Ce2Te3
Band gap: 1.2 eV

MnZnTe2
Band gap: 2.0 eV

Te2I
Band gap: 0.69 eV

Ag2Mo3Te3O16
Band gap: 2.85 eV

SnSe0.7Te0.3
Band gap: 0.64 eV

Zn3V2TeO10
Band gap: 2.96 eV

PbBi0.4Sb1.6Te4
Band gap: 0.16 eV

USbTe
Band gap: 0 eV

CuTlTe2
Band gap: 0.9 eV

Ba5In4Te4S7
Band gap: 2.13 eV